BaSn(PO4)2 is known to have a band gap of about 3.65 eV. For TlBiP2Se6, the band gap is around 1.23 eV.